Laboratory data

Researchers measured Pt3Tl2 (P63/mmc, hexagonal Pt3Tl2 type, calorimetric) and found that its Debye temperature is 218 K.
When NpIr (P21, monoclinic, UIr type, calorimetric) is measured, the Debye temperature is 146 K.
Researchers measured Zr2Ni0.8Fe0.2 (I4/mcm, calorimetric) and found that its Debye temperature is 230 K.
Researchers measured CuInSe2 (I-42d, calorimetric) and found that its Debye temperature is 228 K.
Researchers measured AlN (P63mc, elastic) and found that its Debye temperature is 966 K.
Researchers measured Fe0.612Ni0.388 (Fm-3m, elastic) and found that its Debye temperature is 369 K.
Researchers measured LaAlNi4 (P6/mmm, elastic, 3 K) and found that its Debye temperature is 375 K.
When CaB2Si2O8 (Pnma, elastic) is measured, the Debye temperature is 723 K.
Researchers measured ZnSe (F-43m, elastic) and found that its Debye temperature is 278 K.
When ZrB2 (P6/mmm) is measured, the Debye temperature is 910 K.
Researchers measured UB2 (P6/mmm, polycrystal, elastic) and found that its Debye temperature is 490 K.
Researchers measured BaCrFeAs2 (I4/mmm, ThCr2Si2 type tetragonal, Cr/Fe disordered, calorimetric) and found that its Debye temperature is 259 K.